## UCuPO (P4/nmm)
Experimental results
unit cell: c = 8.233 Å

## SrH4N2 (I41/amd)
Experimental results
unit cell: a = 5.451 Å, c = 10.91 Å, 11.58 Å³ per atom

## Cd4GeS6 (Cc)
Experimental results
unit cell: 23.09 Å³ per atom

## Zn4B6SO12 (I-43m, 60 K)
Experimental results
unit cell: a = 7.635 Å, 9.67 Å³ per atom

## BaMg2V2O8 (I41/acd)
Experimental results
unit cell: a = 12.419 Å, c = 8.466 Å, 12.55 Å³ per atom

## MgZn2 (P63/mmc)
Experimental results
unit cell: a = 5.15 Å, c = 8.48 Å, 16.23 Å³ per atom

## H6C4N2O (C2/c, 100 K)
Experimental results
unit cell: 9.17 Å³ per atom

## Cs4Au6S5 (P31m)
Experimental results
unit cell: a = 10.243 Å

## Ga1.021TiV3S8 (F-43m)
Experimental results
unit cell: a = 9.722 Å

## KMgBi (P4/nmm)
Experimental results
unit cell: a = 4.881 Å, c = 8.382 Å

## FeNi3 (Pm-3m)
Experimental results
unit cell: a = 3.545 Å, 11.14 Å³ per atom

## SmCrO3 (Pnma, polycrystal, 295 K)
Experimental results
unit cell: a = 5.501 Å, b = 7.645 Å, c = 5.368 Å

## Ce2H8S3O16 (P21/c, 293 K)
Experimental results
unit cell: 10.97 Å³ per atom

## Zr4V7Al (Fd-3m, 295 K)
Experimental results
unit cell: a = 7.46 Å

## Na2MgAlF7 (Imma, 133 K)
Experimental results
unit cell: a = 7.05 Å, b = 9.979 Å, c = 7.297 Å, 11.67 Å³ per atom

## KCoF3 (Pm-3m)
Experimental results
unit cell: a = 4.069 Å

## BaPd2P4 (I4/mmm)
Experimental results
unit cell: a = 6.831 Å, c = 5.936 Å

## Rb2TaCuS4 (Fddd)
Experimental results
unit cell: a = 5.598 Å

## Nb3ICl6 (Pa-3)
Experimental results
unit cell: a = 12.578 Å, 24.87 Å³ per atom

## Pt3In7 (Im-3m, 295 K)
Experimental results
unit cell: a = 9.432 Å

## LaSi2 (I41/amd)
Experimental results
unit cell: a = 4.305 Å, c = 13.84 Å

## Y3InC (Pm-3m)
Experimental results
unit cell: a = 4.902 Å

## Ba(FeSb3)4 (Im-3, powder, 3 K)
Experimental results
unit cell: a = 9.18 Å

## C5H7ON2Cl3 (P21/c, 153 K)
Experimental results
unit cell: 12.31 Å³ per atom

## DyH3(CO2)3 (R3m, powder)
Experimental results
unit cell: a = 10.413 Å, c = 3.958 Å

## AgO (F-43m)
Experimental results
unit cell: a = 4.816 Å, 13.96 Å³ per atom

## LuCoGa5 (P4/mmm, HoCoGa5-type tetragonal)
Experimental results
unit cell: a = 4.184 Å, c = 6.718 Å

## KHfCuS3 (Cmcm)
Experimental results
unit cell: a = 3.7 Å, c = 9.86 Å

## AgI (P63mc, 295 K)
Experimental results
unit cell: a = 4.596 Å, c = 7.518 Å

## SiO2 (Pnnm, 133 K)
Experimental results
unit cell: a = 7.41 Å, b = 14.076 Å, c = 18.675 Å, 18.04 Å³ per atom

## C23H16 (P21, 100 K)
Experimental results
unit cell: 9.70 Å³ per atom

## WOCl4 (I4)
Experimental results
unit cell: a = 8.48 Å, c = 3.995 Å